{"formula": "RbMnF4 (P21/c, powder, 9.6 K)", "source": "experimental", "unit cell": "a = 5.997 Å"}
{"formula": "BaMoO4 (I41/a, 298 K)", "source": "experimental", "unit cell": "a = 5.585 Å, c = 12.829 Å, 16.67 Å³ per atom"}
{"formula": "Gd2NCl3 (Pbcn, powder)", "source": "experimental", "unit cell": "a = 13.017 Å"}
{"formula": "Ti3Al0.6Ga0.4C2 (P63/mmc, hexagonal 312 MAX phase (Ti3AlC2 type))", "source": "experimental", "unit cell": "a = 3.083 Å, c = 18.455 Å"}
{"formula": "Na4MoO5 (P-1)", "source": "experimental", "unit cell": "12.72 Å³ per atom"}
{"formula": "LaFeO3 (Pnma, powder, 295 K)", "source": "experimental", "unit cell": "c = 5.553 Å"}
{"formula": "Bi (R-3m, 4 K)", "source": "experimental", "unit cell": "a = 4.533 Å, c = 11.797 Å, 34.99 Å³ per atom"}
{"formula": "C3H6P6ON7Cl9 (P-1, 120 K)", "source": "experimental", "unit cell": "16.89 Å³ per atom"}
{"formula": "C15H4Fe2O6S2 (P21/c, 123 K)", "source": "experimental", "unit cell": "13.68 Å³ per atom"}
{"formula": "CeAgAs2 (P4/nmm, powder)", "source": "experimental", "unit cell": "a = 4.085 Å, c = 10.482 Å"}
{"formula": "TiMn2 (P63/mmc)", "source": "experimental", "unit cell": "a = 4.833 Å, c = 7.938 Å, 13.38 Å³ per atom"}
{"formula": "Zn2NCl0.47Br0.53 (Pna21, 293 K)", "source": "experimental", "unit cell": "a = 6.168 Å, b = 7.538 Å, c = 6.026 Å"}
{"formula": "La(NiP)2 (I4/mmm, powder)", "source": "experimental", "unit cell": "a = 4.014 Å, c = 9.647 Å"}
{"formula": "Sm3RuO7 (Cmcm, 220 K)", "source": "experimental", "unit cell": "a = 10.749 Å, b = 7.312 Å, c = 7.439 Å, 13.29 Å³ per atom"}
{"formula": "NaInTe2 (I4/mcm)", "source": "experimental", "unit cell": "a = 8.33 Å"}
{"formula": "In2Se3 (R3m, alpha, rhombohedral layered, 300 K)", "source": "experimental", "unit cell": "a = 4.05 Å, c = 28.77 Å"}